composition	unit cell (measured)
DyCoO3 (Pnma, powder, orthorhombic perovskite Pbnm, Pbnm setting, 5.5 K)	a = 5.165 Å, b = 5.416 Å, c = 7.381 Å